{"formula": "C9H9N2O2 (P-1, 150 K)", "source": "measured", "unit cell": "9.10 Å³ per atom"}
{"formula": "ZnPH5CNClO3 (P21/c)", "source": "measured", "unit cell": "11.09 Å³ per atom"}
{"formula": "GdPaO4 (Fm-3m)", "source": "measured", "unit cell": "a = 5.403 Å"}
{"formula": "Al2P3H3O9 (P63/m, 291 K)", "source": "measured", "unit cell": "a = 7.876 Å, c = 7.124 Å, 11.26 Å³ per atom"}
{"formula": "KSbS2 (C2/c)", "source": "measured", "unit cell": "a = 8.75 Å, b = 8.98 Å, c = 6.84 Å"}
{"formula": "DyMn6Sn6 (P6/mmm)", "source": "measured", "unit cell": "a = 5.529 Å, c = 9.013 Å"}
{"formula": "U2Co3Ge (P63/mmc, polycrystal)", "source": "measured", "unit cell": "a = 5.203 Å, c = 7.687 Å"}
{"formula": "MgTa2O6 (P42/mnm, polycrystal)", "source": "measured", "unit cell": "a = 4.719 Å, c = 9.213 Å"}
{"formula": "Cu2SnS3 (Cc)", "source": "measured", "unit cell": "20.11 Å³ per atom"}
{"formula": "SbAsO5 (P212121)", "source": "measured", "unit cell": "a = 4.904 Å, b = 8.752 Å, c = 9.161 Å, 14.04 Å³ per atom"}
{"formula": "MgB1.75C0.25 (P6/mmm)", "source": "measured", "unit cell": "a = 3.036 Å, c = 3.521 Å"}
{"formula": "C10H19NO6 (P1, 120 K)", "source": "measured", "unit cell": "7.78 Å³ per atom"}
{"formula": "Ca3Al2Si3O12 (Ia-3d, 293 K)", "source": "measured", "unit cell": "a = 11.847 Å, 10.39 Å³ per atom"}
{"formula": "Dy2Ge2O7 (Fd-3m, powder)", "source": "measured", "unit cell": "a = 9.929 Å"}
{"formula": "TiPt8 (I4/mmm)", "source": "measured", "unit cell": "a = 8.312 Å, c = 3.897 Å"}
{"formula": "C4H4O3N2 (P-1, 150 K)", "source": "measured", "unit cell": "9.08 Å³ per atom"}
{"formula": "(NH4)2MnCl6 (Fm-3m, powder)", "source": "measured", "unit cell": "a = 9.82 Å"}
{"formula": "LaCd (P4/mmm)", "source": "measured", "unit cell": "a = 3.854 Å, c = 3.967 Å, 29.46 Å³ per atom"}
{"formula": "SrZnSO (P63mc)", "source": "measured", "unit cell": "a = 3.904 Å"}
{"formula": "Na2P2H19C3NO12 (P-1, 293 K)", "source": "measured", "unit cell": "8.58 Å³ per atom"}
{"formula": "K5As2Au (P63/mmc)", "source": "measured", "unit cell": "a = 5.73 Å, c = 19.216 Å, 34.15 Å³ per atom"}
{"formula": "MnSbNi2 (Fm-3m)", "source": "measured", "unit cell": "a = 6.001 Å"}
{"formula": "Au (Fm-3m)", "source": "measured", "unit cell": "a = 4.073 Å, 16.89 Å³ per atom"}
{"formula": "Rb2ZnCl4 (Pnma)", "source": "measured", "unit cell": "a = 9.199 Å, b = 7.23 Å, c = 12.608 Å, 29.95 Å³ per atom"}